Table 2. Gap of some solids
Material	E_g (eV)
Cd2GaAgS4	2.28
Ba3In2Ag2Se2O5	1.44